Cu4SnS4 is a semiconductor whose energy gap is around 0.92 eV.

Cu2HgSnS4 exhibits an energy gap of 0.9 eV.

MgSnN2's energy gap is about 2.3 eV.

For Ca2Sn, E_g = 0.9 eV.

For Ca3Rh4Sn13, the energy gap is zero.

Another example is Rb2SnBr5.5I0.5, with an energy gap of around 2.29 eV.

For CsInSn2S6, the energy gap is approximately 2.47 eV.

K2CdSnS4 is a semiconductor with an energy gap of about 2.2 eV.

Take the energy gap of Sn2SbSe2I3 to be 1.22 eV.

How wide is the energy gap in K2Au2SnS4? It's around 2.78 eV.